| Crystal | E_g (eV) |
|---|---|
| KHfCuSe3 | 1.3 |
| SrHfO3 | 6.1 |
| Hf3Co(CuS4)2 | 0.22 |
| Hf2Ge | 0 |